TmSbPd has a band gap of 0.09 eV. The band gap of SrPd2Ge2 is 0 eV, as it is metallic.